The accepted value for the band gap of PrZnAsO is 1.9 eV.

For Rb₇NbAs₄, the band gap is 1.8 eV.

La₄As₃ is a metallic conductor, and has no band gap.

KTiAsO₅ is characterized by a band gap of around 3.29 eV.